CoTa₂ is a metallic conductor, and has no bandgap.

CsTaN₂ (Eg = 2.2 eV) is a semiconductor.

For Ta₃Pb, the bandgap is zero.

Bismuth tantalate (BiTaO₄) is a semiconductor with a bandgap of 2.7 eV.